For HoMo6S8, the energy gap is zero. BaHf0.64Zr0.36S3 has a 1.96 eV energy gap. Palladium phosphide sulfide is a semiconductor whose energy gap is 1.4 eV. $E_g$(manganese thiophosphate) = 3.0 eV.